CuY has a band gap of 0 eV. It is a metal. For NdCuO2, Eg = 3.14 eV. Cu2Te is characterized by a band gap of 1.04 eV. Another example is CuIn5Te8, with a band gap of 0.94 eV. For Cu3YSe3, Eg = 0.88 eV. Ba3Fe2O5Cu2S2's band gap is around 1.03 eV.